Ni₂Mo₃O₈
Bandgap: 1.7 eV

Ce₂Ni₃Si₅
Bandgap: 0 eV

LaNi₉Si₄
Bandgap: 0 eV

CoNi₂S₄
Bandgap: 0 eV